Nb2SnC is metallic, so its band gap is 0 eV.

Eg(Cs2SnGeBr6) = 1.9 eV.

The accepted value for the band gap of Tl4SnSe4 is around 1.5 eV.

The valence and conduction bands of Cs2SnCl5.11Br0.89 are separated by 4.42 eV.